Experimental results

- SrClF (P4/nmm): Linear slope of the lattice constant a with Cl fraction x in SrFCl(x)Br(1-x), for x from 0 to 1; negative means a shrinks as Cl replaces Br, so replacing all Cl by Br lengthens a by 9.2 pm: value (measured) -9.2 pm per unit Cl fraction x